CuIn₅Se₈
Band gap: 1.32 eV

Ba3Sn0.87Bi2.13Se8
Band gap: 0.79 eV

Sr₂V₂Se₃O₁₃
Band gap: 2.96 eV

Cs₃AuP₂Se₈
Band gap: 2.24 eV

Lu₂EuSe₄
Band gap: 1.7 eV

Ga2.25As0.75Se2.25
Band gap: 1.7 eV

Rb₄Pb(PSe₄)₂
Band gap: 2.22 eV

K₂HgSnSe₄
Band gap: 2.01 eV

thallium monoselenide
Band gap: 0.74 eV

manganese phosphorus triselenide
Band gap: 2.27 eV